| Material | E_g (eV) |
|---|---|
| CaPd2Ge2 | 0 |
| palladium | 0 |